LaSeF (P4/nmm) exhibits a band gap of 2.2 eV.

HfS1.6Se0.4 is a semiconductor whose band gap is about 1.73 eV.

For K3Rb3Zn4Sn3Se13, the band gap is about 2.6 eV.

Rb4GeP4Se12 is a semiconductor whose band gap is 2.0 eV.